Eg(Y3Si5N9O) = 4.0 eV. For dimagnesium silicide (Mg2Si), the band gap is 0.78 eV. CePtSi2 has a band gap of 0 eV. It is a metal. Mn5SiB2 is metallic, so its band gap is 0 eV.